Li0.2Na0.8AsSe2 is a semiconductor with a band gap of around 1.57 eV. Pb0.97Ge0.03Se is a narrow-gap material. Its band gap is 0.25 eV. BeSe has a band gap of about 4.2 eV. K2Ag2SnSe4's band gap is about 1.8 eV. SnS0.83Se1.17 ($E_g$ = 1.53 eV) is a semiconductor. YSe has no band gap: it is a metal.